Y5Ge3
Band gap: 0 eV

Y4Ti(SeO)4
Band gap: 0.32 eV